Band gap
- LaMg2: 0 eV
- CeMg2: 0 eV
- MgB2: 0 eV
- MgB7: 1.9 eV